| Material | $E_g$ (eV) |
|---|---|
| AlH3 | 3.72 |
| Al2S3 | 4.1 |